It takes 3.4 eV to lift an electron across the forbidden gap of CsPb2Br5.

For CsBr, the forbidden gap is 7.3 eV.

CsCuBr3 has a forbidden gap of around 1.8 eV.

$E_g$(Pb2BO3Br) = 3.33 eV.

How wide is the forbidden gap in Cs2SnCl2.57Br3.43? It's 3.51 eV.

For AsSBr, $E_g$ = 2.5 eV.

For LaBrC, the forbidden gap is zero.

$E_g$(RbGeBr3) = 2.74 eV.

What is the forbidden gap of CrBr3? It is approximately 1.48 eV.

The forbidden gap of CuTe2Br is about 1.2 eV.